Table 5. Band gap of some solids
Material	E_g (eV)
Li0.031Ni0.969O	3.84
Ag3AsO4	1.55